Band gap
- CoAl: 0 eV
- CoCl2: 3.35 eV
- Co3Si: 0 eV
- Hf3Co(CuS4)2: 0.22 eV